Pr2TeO2's band gap is 2.6 eV.

The accepted value for the band gap of ZrO2 is 5.8 eV.

With a band gap of around 2.26 eV, NdCuTeO is a semiconductor.

The conduction band of KV3O8 lies 1.91 eV above its valence band.

The band gap of Sr3Ti2O7 is 3.2 eV.

What is the band gap of Li2RuO3? It is approximately 0.11 eV.

The band gap in Ba3Sc2Cu2S2O5 amounts to about 3.27 eV.

Take the band gap of Ba0.5Sr0.5Nb2O6 to be 3.4 eV.

Another example is Bi2TeO5, with a band gap of 3.21 eV.

CaMnGe2O6 is known to have a band gap of 3.44 eV.